ZnO possesses a band gap of approximately 3.35 eV. How wide is the band gap in MgTi2(PO5)2? It's 3.37 eV. Another example is Eu2SiO4, with a band gap of around 2.5 eV. Lu2SO2 is known to have a band gap of approximately 4.48 eV. YNbO4 exhibits a band gap of 4.4 eV. CeTi2O6 has a band gap of around 2.7 eV.